Take the gap of CuAlBr3Cl to be about 4.39 eV.

The gap in Cs2SnCl5.77Br0.23 amounts to 4.63 eV.

For BiSeBr, Eg = 1.5 eV.

The conduction band of H4Pb3C4Br4O4 lies 3.71 eV above its valence band.